When ZrInCu2 (Fm-3m) is measured, the unit cell is a = 6.34 Å. Researchers measured BaMoO4 (I41/a, powder) and found that its unit cell is a = 5.58 Å, c = 12.83 Å. Researchers measured K2PO3F (Pnma) and found that its unit cell is a = 7.54 Å, b = 5.95 Å, c = 10.16 Å. When CsYbS2 (P63/mmc) is measured, the unit cell is a = 4.02 Å.